The valence and conduction bands of NiPS3 are separated by approximately 1.6 eV.

Sr2Ni0.4Zn0.6TeO6 has a band gap of 3.86 eV.

Yb2Ni12As7 is a metal, with no band gap.

NiCl2 is a wide-gap material with a band gap of 4.7 eV.

DyNiSb has a 0.13 eV band gap.

NiMoO4 (C2/m) is a semiconductor with a band gap of 2.2 eV.